Gap
- LaSe: 0 eV
- LaTaO2N: 1.9 eV
- LaMnPO: 1.0 eV
- LaZn11: 0 eV